Os₂Sc
Forbidden gap: 0 eV

BaScCuS₃
Forbidden gap: 2.06 eV